For BaFe₂Al₉, the band gap is zero. Ba₃Zr₂S₇'s band gap is 1.28 eV.